Ba2CdTeO6 has a band gap of approximately 3.3 eV. Na2MoO4 is a wide-gap material with a band gap of 4.57 eV. The band gap in C4H8N2O3 amounts to 4.95 eV. Take the band gap of DyVO4 to be around 3.72 eV.